Table 1. Energy gap of some solids
Material	$E_g$ (eV)
Cd0.9482Zn0.0518Te	1.54
MgZn₅	0
CsDyZnS₃	3.84
CsZn0.25W1.75O6	3.5
BaSrZnWO₆	3.5
Zn₄B₆O₁₂Se	4.42
Sr₂ZnCu₂(SO)₂	2.7
Eu(ZnAs)₂	1.12
BiZn₂VO₆	2.4
zinc metatitanate (ZnTiO₃)	3.1